RbEr2AsS7 exhibits a bandgap of around 2.42 eV.

Take the bandgap of GeAs to be 0.8 eV.

The bandgap of CrAs is 0 eV, as it is metallic.

CaPd2As2 has a bandgap of 0 eV. It is a metal.